Table 4. Band gap of some solids
Material	E_g (eV)
Se0.5Te0.5	0.75
Sr2Ni0.6Zn0.4TeO6	3.8
In4Te3	0.48
Te2I	0.69